Ba2InSbSe5 is a semiconductor with an energy gap of about 1.92 eV. Consider CaSe, which has an energy gap of about 3.85 eV. With an energy gap of 2.53 eV, LaFS0.81Se0.19 is a semiconductor. The valence and conduction bands of Hf0.3Ti0.7Se2 are separated by 0.1 eV.